{"formula": "Si2N2O (Cmc21, powder, (Cmc21 setting, along b): Average linear compressibility along the b axis (Cmc21 setting), -(1/b)(db/dP), for pressures up to 23 kbar; positive means the axis shortens under pressure", "source": "measured", "value [1e-5 kbar^-1]": 34}
{"formula": "Si2N2O (Cmc21, powder): Average volume compressibility, -(1/V)(dV/dP), for pressures up to 23 kbar; positive means the cell shrinks under pressure", "source": "measured", "value [1e-5 kbar^-1]": 79}